Measured properties

SnO2 (P42/mnm, nanostructure, UV-vis absorption) by measurement -> optical gap 3.37 eV
SnS (Pnma, film, 4 layers, 1.8 nm, optical absorbance) by measurement -> optical gap 1.41 eV